| Crystal | Band gap (eV) |
|---|---|
| Cu2CdGeS4 | 2.05 |
| Cu3LuS3 | 1.5 |
| Na3Cu4S4 | 0 |
| Cu3TaSe4 | 2.35 |
| KCuCe2S6 | 1.8 |
| Ba3In2Cu2Se2O5 | 1.32 |